Band gap
- platinum diarsenide (PtAs2): 0.5 eV
- Rb7NbAs4: 1.8 eV
- iron arsenic sulfide: 0.78 eV
- Ga0.938In0.062As0.059Sb0.941: 0.64 eV
- cadmium diarsenide (CdAs2): 1.0 eV
- As0.7P0.3: 0.28 eV